Reported measurements

Cs2NiO2 (I4/mmm): Ni–O bond length of the linear O–Ni–O unit with all Cs replaced by Rb (Rb2NiO2, x = 1); it is 1.68 Å in Cs2NiO2, the same within experimental error | experimental | value 1.67 A
NaAlSi (P4/nmm, powder, 295 K): Lattice constant a under a pressure of 2.2 GPa at room temperature (absolute value; down from 4.16 Å at 0.25 GPa) | experimental | value 4.1 A
Cu (Fm-3m, 21 K): Nearest-neighbour Zn-Cu bond length around Zn atoms in fcc brass with 35.3% Zn at 21 K, from a two-shell EXAFS fit that barely separates Zn-Cu from Zn-Zn pairs (2.606 A) | experimental | value 2.598 A
GaN (P63mc): In-plane lattice constant a of GaN with trace Ni (the same at 2.7e17 and 2.9e18 per cm3, under 0.01% of Ga sites), practically unchanged from 3.18873 A in undoped GaN | experimental | value 3.1888 A
FeSe (P63/mmc, powder): Lattice constant c of FeSe in the tetragonal PbO-type (P4/nmm) structure instead of the hexagonal NiAs-type (P63/mmc) one, at ambient pressure; the value itself, not a difference | experimental | value 5.5233 A
ZnTe (F-43m, powder): Hexagonal lattice constant a of the cinnabar (P3121) phase formed from zinc-blende ZnTe, measured at 10.2 GPa: 4.054(2) A (absolute value under pressure) | experimental | value 4.054 A
K2SnCl6 (Fm-3m, powder, P21/n setting, 40 K): Lattice constant c of monoclinic K2SnCl6 at 40 K in the P21/n setting of P21/c (corresponds to cubic a) | experimental | value 9.9222 A
La2Mn3Cu9P7 (P-6, 173 K): Cu-As bond length at the pnictogen site with 3 Cu and 6 Mn neighbours when all P is replaced by As (end member La2Mn3Cu9As7, not a dilute dopant), at 173 K; longer than the 2.3453 A Cu-P bond at that site in La2Mn3Cu9P7 | experimental | value 2.4456 A
TiC (Fm-3m, (001) face): Rumpling of the second layer of the clean TiC(001) surface: perpendicular distance between its C and Ti atoms, zero within the uncertainty of 0.04 A | experimental | value 0.01 A
TlInS2 (R-3m): Lattice constant c of hexagonal P63/mmc TlInS2-III (2 formula units per cell), into which R-3m TlInS2-II (c = 22.23 A, 3 formula units per hexagonal cell) transforms at 30 kbar and 400 degC | experimental | value 14.88 A
MoP (P-6m2, powder): Lattice constant c under a hydrostatic pressure of 20.1 GPa at room temperature (down from 3.2050 A at ambient pressure) | experimental | value 3.1473 A
TaC (Fm-3m, (001) face): Displacement of the second-layer C atoms of TaC(001) from their bulk positions along the surface normal (positive is outward, toward the vacuum) | experimental | value 0.04 A
AlPd (Pm-3m, polycrystal): Cubic lattice constant (not a change) of B2 Al(Pd,Mn) with nominally half of the Pd of AlPd replaced by Mn; the alloy also holds about 24% Al3Pd2, so the B2 phase is probably richer in Mn than nominal | experimental | value 2.9789 A
NiO (R-3m, powder): Cubic rock-salt cell edge of NiO with a nominal 1.6% of Ni replaced by Li, down from 4.17 A undoped | experimental | value 4.169 A
BaTiO3 (P4mm, film): Measured repeat period along the growth direction of a (001) superlattice of 10 unit cells of BaTiO3 and 10 of SrTiO3 (20 perovskite cells in all) | experimental | value 79 A
NiO (R-3m, film): Cubic rock-salt lattice constant of a NiO film with 6% Fe in place of Ni, against 4.172 A undoped | experimental | value 4.171 A